formula, source, value [meV/kbar]
"TiS2 (P-3m1): Rate at which the indirect S p to Ti d gap of TiS2 closes (band overlap grows) under applied pressure, not biaxial strain; positive means the gap shrinks on compression; estimated from transport, uncertainty 1.5 meV/kbar", experimental, 4.5